CsNbWO6 is a wide-gap material with an energy gap of 3.5 eV.

For CsLa2Ti2NbO10, the energy gap is 3.85 eV.